Take the forbidden gap of CsCuBr₃ to be 1.8 eV.

Consider Rb₂TeBr₆, which has a forbidden gap of approximately 2.19 eV.

RbGeBr₃ and SrIBr have forbidden gaps of 2.74 and 5.7 eV, respectively.

Sb₄Br₂O₅ possesses a forbidden gap of 3.4 eV.

The conduction band of Cs2SnCl5.11Br0.89 lies 4.42 eV above its valence band.